The band gap in yttrium aluminium borate amounts to 7.5 eV.

PrPt2B2C is a metallic conductor, and has no band gap.

Lanthanum platinum borocarbide (LaPt2B2C) has a band gap of 0 eV. It is a metal.

YB2C2 is a metal (Eg = 0 eV).

The band gap of Mg10Ir19B16 is 0 eV, as it is metallic.

B4Rh4Tm has no band gap: it is a metal.

Lanthanum tetraboride is a metal (Eg = 0 eV).

Holmium dodecaboride (HoB12) is metallic, so its band gap is 0 eV.

With a band gap of 3.33 eV, Pb2BO3Br is a wide-gap material.

What is the band gap of tungsten monoboride? It has none, as it is a metal.